Measured properties

## La0.85Y0.15H2 (Fm-3m)
Measured results
unit cell: a = 5.648 Å

## ErNiSn (Pnma, powder)
Measured results
unit cell: a = 7.016 Å, b = 4.425 Å, c = 7.629 Å

## Ba2DyBiO6 (Fm-3m)
Measured results
unit cell: a = 8.583 Å, 15.81 Å³ per atom

## CsCrP2S7 (C2, 290 K)
Measured results
unit cell: a = 8.587 Å, b = 9.546 Å, c = 6.75 Å

## CoNi2S4 (Fd-3m, powder)
Measured results
unit cell: a = 9.424 Å

## Ag5BiO4 (P21/c)
Measured results
unit cell: 16.38 Å³ per atom

## Hf0.91Sc3.04Al12.05 (Pm-3m)
Measured results
unit cell: a = 4.091 Å

## C6H6O2N3Cl (Pc, 293 K)
Measured results
unit cell: 10.72 Å³ per atom

## TeVO4 (P21/c, powder, monoclinic beta, 10 K)
Measured results
unit cell: a = 4.34 Å, b = 13.494 Å, c = 5.445 Å

## BeP2O6 (P21/c)
Measured results
unit cell: 11.51 Å³ per atom

## ZnSnP2 (I-42d, powder)
Measured results
unit cell: a = 5.658 Å, c = 11.29 Å

## TaMoS4 (P63/mmc)
Measured results
unit cell: a = 3.252 Å, c = 12.1 Å

## Zr2Fe (Fd-3m)
Measured results
unit cell: a = 12.14 Å, 18.64 Å³ per atom

## Ag2TeS3 (Cc)
Measured results
unit cell: 22.90 Å³ per atom

## NiAl2O4 (Fd-3m, powder)
Measured results
unit cell: a = 8.018 Å

## TiC0.2N0.8 (Fm-3m, 298 K)
Measured results
unit cell: a = 4.261 Å